| Compound | $E_g$ (eV) |
|---|---|
| Ba2SrSc2Cu2S2O5 | 3.12 |
| ZnS0.7O0.3 | 3.1 |
| Cu2ZnSnS0.92Se3.08 | 1.19 |
| Tl2GeS3 | 2.3 |
| Cu2GeS1.8Se1.2 | 1.43 |
| ThSO | 2.22 |
| Tl3VS4 | 1.8 |
| Ag2BaSnS4 | 1.88 |
| KSrPS4 | 3.92 |
| Sc2S3 | 2.8 |